The band gap is 1.04 eV for Cs₂TiBr₂I₄, 2.42 eV for CsSnBrCl₂, 2.3 eV for CsSn0.28Ge0.72Br3 and 1.65 eV for TiOBr.